Reported measurements

## LiY0.99Ho0.01F4 (I41/a, doped, scheelite): splitting of 5F5 doublet Gamma34 at 15620 cm-1 per uniaxial stress in (001) plane, 30.7 deg from a axis
Experimental results
value: 1.18 cm-1/100MPa

## LiY0.99Ho0.01F4 (I41/a, doped, scheelite): splitting of 5I5 doublet Gamma34 at 11327 cm-1 per uniaxial stress in (001) plane, 30.7 deg from a axis
Experimental results
value: 1.95 cm-1/100MPa